For Ca0.98Mg0.02TiO3, Eg = 3.44 eV.

The band gap of Ca2Sb2O7 is about 4.02 eV.

Sr2CoGe2S6O (Eg = 2.77 eV) is a semiconductor.

The band gap of SrTaO2N is 2.1 eV.

For Mn3TeO6, Eg = 2.6 eV.

The accepted value for the band gap of Er2Ti2S2O5 is approximately 1.94 eV.